Experimental results

Al2SiO5 (Pnnm): Mean Fe-O bond length around dilute Fe3+ replacing Al in natural andalusite from Intiga, Brazil (minor impurity, amount given only qualitatively), averaged over Fe on the octahedral and 5-fold Al sites; ±0.009 by measurement -> value 1.962 Å
InN (P63mc, film): Y on In sites lengthens the c lattice constant of wurtzite In1-xYxN linearly with x (measured for x = 0 to 0.094). The value is the x = 1 end of the straight line fitted to the measured c, which fixes the slope; it is an extrapolation, not the c of a real sample by measurement -> value 5.91 Å